Measured properties

| composition | Poisson's ratio, experimental |
|---|---|
| RbI (Fm-3m, 298.15 K) | 0.31 |
| Mg2Si0.3Sn0.665Bi0.035 (Fm-3m, doped, cubic antifluorite, 300 K) | 0.21 |
| Sm2Zr2O7 (Fd-3m) | 0.28 |
| Sm (R-3m, polycrystal, 295 K) | 0.27 |